Measured properties

composition, source, standard entropy [J/(mol K)]
"FeF2 (P42/mnm, 298.15 K)", experimental, 87
"CaNb2O6 (Pbcn, 298.15 K)", experimental, 167.3
"CuS (P63/mmc, 298.15 K)", experimental, 66.5
"AlHO2 (Pnma, at 298 K)", experimental, 35.3